UCoSn has a band gap of 0 eV. It is a metal.

The conduction band of Co0.6Zn0.4Fe2O4 lies about 1.32 eV above its valence band.